| Material | Band gap (eV) |
|---|---|
| LaRuSi3 | 0 |
| RuS2 | 1.3 |
| RuPAs | 0.8 |
| Ru2Ge3 (high-temperature) | 0.34 |